Some typical values of the gap are 2.96 eV for Sr2V2Se3O13, 1.71 eV for SnS1.2Se0.8, 1.3 eV for Ga2Se1.2Te1.8 and 0.4 eV for PdSe2.